Values from experiment

Measurements on ThPdSn (P63mc) yield a unit cell of a = 4.66 Å, c = 7.632 Å.
Measurements on EuIO (P4/nmm) yield a unit cell of a = 3.993 Å, c = 9.186 Å.
Measurements on V0.4Ti0.6O2 (P42/mnm) yield a unit cell of c = 2.946 Å.
Measurements on PrP2H2CO6 (C2/m, 100 K) yield a unit cell of 12.17 Å³ per atom.
Measurements on Si (Cmcm, 100 K) yield a unit cell of a = 3.815 Å, b = 10.684 Å, c = 12.628 Å.
Measurements on ZnPdF6 (R-3, powder) yield a unit cell of a = 4.95 Å.
Measurements on Sr2MnGaO4.78F1.22 (P4/mmm) yield a unit cell of a = 3.856 Å, c = 7.783 Å.
By experiment, one obtains for NiP2Pb2O8 (P21/c, 293 K) a unit cell of 13.26 Å³ per atom.